Experimental results

compound, source, linear thermal expansion coefficient [10⁻⁶/K]
"BaTiS3 (P63/mmc, 255 to 325 K)", lab-measured, 22.9
"PbF2 (Fm-3m, 300 K)", lab-measured, 28.5
"NaCl (Fm-3m, 300 K)", lab-measured, 39.7
"Y (P63/mmc, polycrystal, 295 K)", lab-measured, 10.6